CsDyZnS3 is a wide-gap material whose energy gap is 3.84 eV.

Hf3Co(CuS4)2 is a narrow-gap material with an energy gap of around 0.22 eV.

Bi2Te2S exhibits an energy gap of about 0.22 eV.

Tl3PS4 possesses an energy gap of approximately 2.2 eV.

The accepted value for the energy gap of Na2ZnSn2S6 is approximately 2.71 eV.

The energy gap of LiMo6S8 is 0 eV, as it is metallic.

The energy gap of PbGa4S7 is 3.08 eV.

The energy gap of HfS2 (1.96 eV) is narrower than that of CuBS2 (3.61 eV).

Tl2S5 is known to have an energy gap of around 1.5 eV.